Cu2.06Zn1.02Ge0.57Si0.41Se4's bandgap is approximately 1.54 eV. Ti5Ge3 has a bandgap of 0 eV. It is a metal. EuNiGe3 is metallic, so its bandgap is 0 eV. The valence and conduction bands of GeSe are separated by around 1.16 eV. GeSe2's bandgap is 2.5 eV. GdFe2BiO6 is a semiconductor. Its bandgap is about 1.8 eV. Gd4Ti(SeO)4 ($E_g$ = 0.38 eV) is a narrow-gap material. BaGdCuSe3 is characterized by a bandgap of 1.96 eV. GdAl3(BO3)4 has a bandgap of 7.08 eV. KGd(WO4)2 is a wide-gap material. Its bandgap is 4.3 eV.